Band-gap energy
- Lu2NiMnO6: 1.56 eV
- NiTa2: 0 eV
- LaNiSn: 0 eV
- NpIr2: 0 eV